Calcium titanium oxide exhibits a band gap of about 3.5 eV. Titanium (Ti) has a band gap of 0 eV. It is a metal. The band gap of lanthanum titanium trioxide (LaTiO₃) is around 0.2 eV. Pentatitanium trisilicide (Ti₅Si₃) has a band gap of 0 eV. It is a metal. Ti₇₅Nb₂₅ is a metallic conductor, and has no band gap. Ti₂S is a metal, with no band gap.